The band gap is 1.48 eV for Pb3Se2Br2, 1.51 eV for CdIn2Se4 (α), 1.96 eV for BaGdCuSe3 and 2.9 eV for Na2ZnSe2.